SnTa3
Band gap: 0 eV

calcium metatantalate
Band gap: 4.0 eV

TaIrSn
Band gap: 2.4 eV

copper tantalum sulfide
Band gap: 2.75 eV

TaCuS3
Band gap: 1.24 eV

Ta3Pt
Band gap: 0 eV

Ta3PbS6
Band gap: 0 eV

PbTa4O11
Band gap: 3.8 eV

NiTa2
Band gap: 0 eV

Ta5Ge3
Band gap: 0 eV